Forbidden gap
- iron pyroborate: 3.6 eV
- boron thiophosphate (BPS4): 3.3 eV
- Nb2B5: 0 eV
- barium borate: 6.2 eV